CeMg2
Bandgap: 0 eV

Sr2CeIrO6
Bandgap: 0.3 eV

CePdIn
Bandgap: 0 eV

CeTiGe
Bandgap: 0 eV

CaCe2S4
Bandgap: 2.15 eV

CeRu3Si2
Bandgap: 0 eV

CeIrGe3
Bandgap: 0 eV

TlHgCl3
Bandgap: 2.74 eV

Ba1.724H2.447Cl
Bandgap: 3.1 eV

Cs2SnCl2.35Br3.65
Bandgap: 3.4 eV